Laboratory data

- LaAlO3 (Pm-3m): Bulk modulus K0 of cubic LaAlO3 extrapolated to zero pressure, from a Birch-Murnaghan fit (K0' = 3.6) to volumes measured in the cubic phase under hydrostatic pressures of about 14 to 63 GPa: value (experimental) 215 GPa
- PbRuO3 (Pnma, powder, orthorhombic perovskite Pbnm, 300 K): Pbnm to Pbn21, first order: value (experimental) 32 GPa
- LaVO4 (I41/amd, nanostructure): Approximate pressure at which zircon-type LaVO4 nanorods transform irreversibly to the monazite structure under hydrostatic compression (not biaxial strain); positive pressure is compressive: value (experimental) 5 GPa
- Pb (Fm-3m, 295 K): Pressure at which hcp lead (the high-pressure form of fcc lead) begins to transform to bcc lead on compression at room temperature: value (experimental) 111 GPa
- Zr (Im-3m, polycrystal, 295 K): Pressure at which bcc (beta) Zr first appears from the hexagonal omega phase on quasi-hydrostatic compression at room temperature: value (experimental) 34.9 GPa
- CaF2 (Fm-3m, powder, 295 K): Pressure at which fluorite CaF2 begins to transform to the cotunnite-type (Pnma) phase on compression at room temperature in helium (the two phases coexist up to 12.5 GPa): value (experimental) 7.5 GPa
- AlH3 (R-3c, powder, 295 K): Zero-pressure bulk modulus K0 = -V dP/dV of alpha-AlH3, from a third-order Birch-Murnaghan fit to the cell volume on room-temperature compression to about 50 GPa: value (experimental) 45.3 GPa
- MgTe (P63mc, powder): Lower end of the pressure range (1 to 3.5 GPa) in which wurtzite MgTe transforms to the NiAs-type structure on compression: value (experimental) 1 GPa